PbVO2(SeO3)F
Band gap: 2.69 eV

vanadium metal (V)
Band gap: 0 eV

Cs2LiVO4
Band gap: 3.7 eV

VH0.5
Band gap: 0 eV